Ca3N2 possesses a band gap of 1.55 eV. The band gap in SrTiN2 amounts to 1.63 eV. The band gap in Ti3N4 amounts to 0.93 eV. The valence and conduction bands of C7H8N2O2 are separated by 2.49 eV.